Al0.66In1.34Se3 possesses an energy gap of approximately 2.2 eV. The conduction band of RbPAuSe3 lies 1.95 eV above its valence band. BiPdSe has an energy gap of 0 eV. It is a metal. For SnS0.34Se1.66, E_g = 1.41 eV.